The forbidden gap is 3.26 eV in Li2CdSnS4, against 2.0 eV in MnS2. For Pb9As4S15, the forbidden gap is around 1.6 eV. How wide is the forbidden gap in Ag2SO3? It's about 3.31 eV.